Eg(ZrI2) = 0.1 eV. Consider Hg3S2I2, which has a band gap of about 2.25 eV. How wide is the band gap in AgH3C4IN? It's 2.92 eV. With a band gap of 4.2 eV, LuI3 is a wide-gap material. CsI3 is a semiconductor whose band gap is 1.79 eV. Eg(HoMnO3) = 1.35 eV. Ho2S3 possesses a band gap of around 2.58 eV. Eg(Cu3HoS3) = 1.65 eV. Ho has no band gap: it is a metal. HoNbO4 is a wide-gap material whose band gap is 4.93 eV.